Table 2. Band gap of some solids
Material	Eg (eV)
tantalum digermanide	0
caesium germanium iodide	1.6
MnFeCoGe	0
CoGeTe	0.6
BeGeN2	4.9
GeS0.79Se0.21	1.49